According to lab measurements, Sr2RuO4 (I4/mmm, from 1.5 to 7 K, from the heat capacity, on a single crystal) has a Sommerfeld coefficient of 38.2 mJ/(mol K²).
According to lab measurements, GePtYb (Pnma, in the ferromagnetic state, from the specific heat, on a single crystal) has a Sommerfeld coefficient of 209 mJ/(mol K²).
In the laboratory, K (Im-3m, from the heat capacity) shows a Sommerfeld coefficient of 2.08 mJ/(mol K²).
According to lab measurements, CeCu2Si2 (I4/mmm, roughly, extrapolated to 0 K, from the specific heat, on a polycrystal) has a Sommerfeld coefficient of 1000 mJ/(mol K²).
In the laboratory, TaReSi (Ima2, below 15 K, from the heat capacity, on a polycrystal) shows a Sommerfeld coefficient of 5.38 mJ/(mol K²).
According to lab measurements, AlRuU (P-62m) has a Sommerfeld coefficient of 45 mJ/(mol K²).
In the laboratory, UGa2 (P6/mmm) shows a Sommerfeld coefficient of 11 mJ/(mol K²).
According to lab measurements, NbGe2 (P6222, by heat capacity, on a single crystal) has a Sommerfeld coefficient of 7.35 mJ/(mol K²).
In the laboratory, UB2 (P6/mmm) shows a Sommerfeld coefficient of 10 mJ/(mol K²).
According to lab measurements, Tl2Pt3 (P63/mmc, give or take 0.05, from the low-temperature heat capacity, on a single crystal) has a Sommerfeld coefficient of 0.52 mJ/(mol K²).
According to lab measurements, U3Ni3Sn4 (I-43d, below 0.4 K, from the heat capacity, on a single crystal) has a Sommerfeld coefficient of 390 mJ/(mol K²).
In the laboratory, CeIrSn (P-62m, as C/T, which magnetic correlations raise, at about 2 K, from the heat capacity) shows a Sommerfeld coefficient of 80 mJ/(mol K²).
In the laboratory, LuGa5Co (P4/mmm, roughly, on a single crystal) shows a Sommerfeld coefficient of 6 mJ/(mol K²).
According to lab measurements, CeAuAl3 (I4mm, in the antiferromagnetic state, below 1 K, by heat capacity, on a polycrystal) has a Sommerfeld coefficient of 227 mJ/(mol K²).
In the laboratory, Mn3SnC (Pm-3m, roughly, at low temperatures, from the heat capacity, on a polycrystal) shows a Sommerfeld coefficient of 36.04 mJ/(mol K²).
In the laboratory, FeGeU (P21/m, roughly, from 2 to 7 K, from the heat capacity, on a pressed powder) shows a Sommerfeld coefficient of 12 mJ/(mol K²).
In the laboratory, SrCoO3 (Pm-3m, from the heat capacity, on a polycrystal) shows a Sommerfeld coefficient of 45.7 mJ/(mol K²).
According to lab measurements, CeOs4Sb12 (Im-3, roughly, from the specific heat, on single crystals) has a Sommerfeld coefficient of 92 mJ/(mol K²).
In the laboratory, LaNi9Si4 (I4/mcm, at low temperatures, from the specific heat) shows a Sommerfeld coefficient of 33 mJ/(mol K²).
In the laboratory, As4U3 (I-43d) shows a Sommerfeld coefficient of 249 mJ/(mol K²).
In the laboratory, CeIrAl4Si2 (P4/mmm, down to 0.1 K, from the heat capacity) shows a Sommerfeld coefficient of 50 mJ/(mol K²).
According to lab measurements, Pt3In2 (P63/mmc, give or take 0.2, from the low-temperature heat capacity, on a polycrystal) has a Sommerfeld coefficient of 2 mJ/(mol K²).
In the laboratory, Sn(Mo3S4)2 (R-3, from the heat capacity, on a single crystal) shows a Sommerfeld coefficient of 96 mJ/(mol K²).